Gap
- HgIn2Se4: 1.45 eV
- KHgAs: 0.14 eV